Al0.28In1.72Se3 has a 2.0 eV band gap. With a band gap of 2.3 eV, Al1.04In0.96P2 is a semiconductor. Zirconium dialuminide is metallic, so its band gap is 0 eV. For Al2SiO5, E_g = 9.4 eV. What is the band gap of niobium trialuminide? It has none, as it is a metal. The band gap of CaAl2Si2 is 0 eV, as it is metallic. CeAl2Ga2 has a band gap of 0 eV. It is a metal. TaAl is a metallic conductor, and has no band gap. Aluminum nitride (AlN) is characterized by a band gap of about 6.2 eV. E_g(silver aluminium telluride (AgAlTe2)) = 2.27 eV.